| Crystal | $E_g$ (eV) |
|---|---|
| CuN3 | 4.17 |
| CuPS3 | 2.2 |
| ZnCu1.6Ag0.4SnSe4 | 0.95 |
| Na0.75Cu0.25In5S8 | 1.85 |
| Li3CuO3 | 0.88 |
| CuSe3Br | 2.0 |